Some typical values of the band gap are 1.05 eV for PbSnS₃ and 4.6 eV for Sr₂SnO₄.